- H7CNO (Pbca, 180 K): unit cell (experimental) a = 7.681 Å, b = 11.212 Å, c = 7.747 Å, 8.34 Å³ per atom
- CeMnSi (P4/nmm, powder): unit cell (experimental) a = 4.135 Å, c = 7.312 Å
- Ho2NiAl4Ge2 (I4/mmm, polycrystal): unit cell (experimental) a = 4.12 Å
- SrSiO3 (C2/c, 293 K): unit cell (experimental) 14.87 Å³ per atom
- Fe2PdPt (P4/mmm, 12 nm): unit cell (experimental) c = 3.694 Å
- Rb3SiF7 (P4/mbm): unit cell (experimental) a = 7.959 Å, c = 5.823 Å, 16.77 Å³ per atom
- Ni0.9Co0.1Al2O4 (Fd-3m, nanostructure): unit cell (experimental) a = 8.055 Å
- CuInS2 (I-42d, powder, 300 K): unit cell (experimental) a = 5.524 Å, c = 11.14 Å